Laboratory data

Task: give the experimental result for CrCuS2 (R3m, of the Cr moments, by magnetic susceptibility, on a powder, for Cr).
Answer: Néel temperature 37.5 K

Q: What Néel temperature has been measured for Mn3IrSi (P213, by heat capacity and magnetic susceptibility, on a polycrystal)?
A: 230 K.

Task: give the experimental result for Gd(BO2)3 (C2/c).
Answer: Néel temperature 1.1 K

Task: give the experimental result for InPd2Pr2 (P4/mbm).
Answer: Néel temperature 5 K

Task: give the experimental result for FeH4(ClO)2 (C2/m).
Answer: Néel temperature 23 K

Task: give the experimental result for BaMn2As2 (I4/mmm, by neutron diffraction, on a powder).
Answer: Néel temperature 625 K

Task: give the experimental result for CeNiSnH (Pna21, roughly, of the Ce moments, in the deuteride, by muon spin relaxation, on a powder, for Ce).
Answer: Néel temperature 4.7 K

Q: What Néel temperature has been measured for CeIrSi3 (I4mm)?
A: 5 K.

Q: What Néel temperature has been measured for CeAl2 (Fd-3m)?
A: 3.8 K.

Task: give the experimental result for Mn (I-43m).
Answer: Néel temperature 95 K

Task: give the experimental result for HoZn2 (Imma, by neutron diffraction, on a powder).
Answer: Néel temperature 13.5 K

Task: give the experimental result for MnH4(ClO)2 (C2/m, by nuclear magnetic resonance).
Answer: Néel temperature 6.8 K

Q: What Néel temperature has been measured for TbCo2Ge2 (I4/mmm, roughly, of the Tb moments, by magnetic susceptibility, on a single crystal, for Tb)?
A: 33 K.

Task: give the experimental result for UNi2Si2 (I4/mmm, of the U moments, for U).
Answer: Néel temperature 124 K

Q: What Néel temperature has been measured for Yb2CdSe4 (Fd-3m, by magnetic susceptibility, on a polycrystal)?
A: 1.8 K.

Q: What Néel temperature has been measured for CeZn2 (Imma)?
A: 7.5 K.

Task: give the experimental result for SmSbTe (P4/nmm, give or take 0.2, by magnetic susceptibility, on single crystals).
Answer: Néel temperature 3.7 K

Q: What Néel temperature has been measured for Eu (Im-3m)?
A: 90 K.

Q: What Néel temperature has been measured for SrTcO3 (Pm-3m)?
A: 1023 K.

Q: What Néel temperature has been measured for HoSi2Rh2 (I4/mmm, of the Ho moments, from the magnetic susceptibility, on a single crystal, for Ho)?
A: 29 K.

Q: What Néel temperature has been measured for FeCuO2 (R-3m, of the Fe moments, to an incommensurate order that lasts down to 11.1 K, by magnetisation and neutron diffraction, on a single crystal, for Fe)?
A: 14.2 K.

Task: give the experimental result for ErRhSi (Pnma, roughly, by magnetic measurements).
Answer: Néel temperature 8.5 K

Q: What Néel temperature has been measured for InPtTm (P-62m, give or take 0.5, by specific heat, on a single crystal)?
A: 3 K.

Task: give the experimental result for Cu2FeSiS4 (Pmn21, from the magnetic susceptibility, on a powder).
Answer: Néel temperature 14 K